Band gap
- BaBi₂Nb₂O₉: 3.3 eV
- Mg3Sb1.4Bi0.6: 0.27 eV